Some typical values of the band gap are 3.1 eV for Ba0.6Sr0.4TiO3, 0.84 eV for cadmium oxide, 3.02 eV for Bi4B2O9, 3.0 eV for lithium peroxide (Li2O2), 4.03 eV for lithium ditungstate (Li2W2O7) and 1.55 eV for calcium manganite.